| Crystal | Bandgap (eV) |
|---|---|
| NiHf2 | 0 |
| Ni2P | 0 |
| Mo2NiB2 | 0 |
| TmNiSb | 0.26 |
| Rb1.56Ni0.78Ti7.22O16 | 2.45 |
| Ni3Se4 | 0 |
| Li0.031Ni0.969O | 3.84 |
| Li0.062Ni0.938O | 3.89 |
| NiS | 0.15 |
| Ce2Ni3Si5 | 0 |